Consider Ca2CdTeO6, which has a band gap of 3.9 eV. Eg(Bi2TeO5) = 3.21 eV. With a band gap of about 1.5 eV, lithium indium telluride is a semiconductor. CuTeBr has a band gap of 1.4 eV.